Cu0.65Ga0.615Ge0.375S2
Energy gap: 2.36 eV

copper iron disulfide (CuFeS₂)
Energy gap: 0.53 eV

copper monobromide (CuBr)
Energy gap: 2.99 eV

CuBiSCl₂
Energy gap: 1.44 eV